Reported measurements

Q: What unit cell has been measured for KNbO3 (Pm)?
A: 13.00 Å³ per atom.

Q: What unit cell has been measured for CaPt4P6 (C2/c, 130 K)?
A: a = 8.136 Å, b = 7.949 Å, c = 11.38 Å.

Q: What unit cell has been measured for BiAsO4 (P21/c)?
A: b = 7.159 Å.

Task: give the experimental result for KC4SO3F9 (P-1, 173 K).
Answer: unit cell 13.14 Å³ per atom

Task: give the experimental result for CeMgZn2 (Fm-3m, 295 K).
Answer: unit cell a = 7.036 Å, 21.77 Å³ per atom

Q: What unit cell has been measured for AgH10C5SIN2 (P-1, 150 K)?
A: 11.63 Å³ per atom.

Task: give the experimental result for BiSBr0.801Cl0.199 (Pnma).
Answer: unit cell a = 8.096 Å, b = 4.049 Å, c = 9.85 Å

Task: give the experimental result for CaTiSiO5 (P21/c).
Answer: unit cell 11.52 Å³ per atom

Q: What unit cell has been measured for AsH6NO4 (P212121, 212 K)?
A: a = 7.654 Å, b = 7.689 Å, c = 7.719 Å, 9.46 Å³ per atom.

Task: give the experimental result for Fe4Nb2O9 (P-3c1, trigonal corundum-derived, 300 K).
Answer: unit cell a = 5.212 Å, c = 14.204 Å

Task: give the experimental result for LiCo0.9Ni0.1PO4 (Pnma, olivine, Pnma setting).
Answer: unit cell a = 10.212 Å, b = 5.925 Å, c = 4.713 Å

Task: give the experimental result for CaB6H8O14 (P21/c).
Answer: unit cell 9.22 Å³ per atom

Task: give the experimental result for C4H7ClINO (P-1, 110 K).
Answer: unit cell 12.05 Å³ per atom

Q: What unit cell has been measured for H6C4N2O (Fdd2, 293 K)?
A: a = 11.722 Å, b = 16.945 Å, c = 9.898 Å, 9.45 Å³ per atom.

Q: What unit cell has been measured for Sm9Ga4 (I4/m)?
A: a = 11.94 Å, c = 5.081 Å, 27.86 Å³ per atom.

Q: What unit cell has been measured for CaC6ON2H6Cl2 (Pc, 293 K)?
A: 13.49 Å³ per atom.

Q: What unit cell has been measured for SrPd5 (P6/mmm)?
A: a = 5.411 Å, c = 4.416 Å.

Task: give the experimental result for PrCuSi (P63/mmc).
Answer: unit cell a = 4.222 Å, c = 7.908 Å, 20.35 Å³ per atom

Task: give the experimental result for KAgF4 (I4/mcm).
Answer: unit cell a = 5.9 Å, c = 11.15 Å, 16.17 Å³ per atom

Task: give the experimental result for PrH6C3O9 (P21/c, 298 K).
Answer: unit cell 10.83 Å³ per atom

Task: give the experimental result for Mn6P4H2O17 (Cc).
Answer: unit cell 11.43 Å³ per atom

Q: What unit cell has been measured for DyIr2Si2 (I4/mmm)?
A: a = 4.029 Å, c = 9.856 Å.

Task: give the experimental result for KGd2CuMo4O16 (C2/c).
Answer: unit cell 13.63 Å³ per atom

Q: What unit cell has been measured for Lu0.75Y0.25CrO4 (I41/amd)?
A: a = 7.045 Å, c = 6.208 Å.

Q: What unit cell has been measured for Zr(MoO4)2 (C2/c, 293 K)?
A: a = 11.424 Å, b = 7.93 Å, c = 7.461 Å.

Q: What unit cell has been measured for TiPtGe (Pnma, powder)?
A: b = 3.89 Å.

Q: What unit cell has been measured for C24H14N4NiO8 (C2/c, 293 K)?
A: 11.22 Å³ per atom.

Task: give the experimental result for Mn4Be3Si3SO12 (P-43n).
Answer: unit cell a = 8.236 Å, 12.14 Å³ per atom

Q: What unit cell has been measured for Na2O (Fm-3m, 295 K)?
A: a = 5.55 Å.

Task: give the experimental result for Cs4Hf3Se14 (C2/c, 153 K).
Answer: unit cell 31.74 Å³ per atom

Q: What unit cell has been measured for CeCuGe (P63/mmc, polycrystal)?
A: a = 4.311 Å, c = 7.933 Å.

Task: give the experimental result for Po (C2).
Answer: unit cell 37.38 Å³ per atom